Measured properties

Q: What unit cell has been measured for SrLi0.95As (P63/mmc)?
A: a = 4.493 Å, c = 8.097 Å.